Table 1. Forbidden gap of some solids
Material	Eg (eV)
CuAl0.5Ga0.5Se2	2.21
Ba(CuSe)₂	1.63
Ag₃AuSe₂	0.9
Cu₂CeSe₃	0.22
K₂Cd(SeO₃)₂	4.77
SrZnSnSe₄	2.14
SnS0.83Se1.17	1.53
Rb₂MnP₂Se₆	2.41
ZnLa₂Se₄	1.86
PbSe	0.27